How wide is the bandgap in CuBiSeCl₂? It's 1.33 eV.

CuTaN₂ is characterized by a bandgap of around 1.5 eV.

BaCeCuS₃ is a semiconductor with a bandgap of 1.8 eV.

Cu₃TaS₄ has a 2.75 eV bandgap.

For La₅Cu₆O₄S₇, the bandgap is around 2.0 eV.

SrNdCuS₃ possesses a bandgap of 1.94 eV.

For CuPS₃, Eg = 2.2 eV.

CuGaS₂'s bandgap is about 2.43 eV.

Another example is Cu0.675Ga0.62Ge0.365S2, with a bandgap of 2.24 eV.

MgCu₂ is a metal (Eg = 0 eV).